Sr2ZnGe2O7 has a 4.31 eV band gap. The accepted value for the band gap of GeAs is about 0.8 eV. What is the band gap of Ge5La? It has none, as it is a metal. E_g(Cs2MgGe3Se8) = 2.04 eV.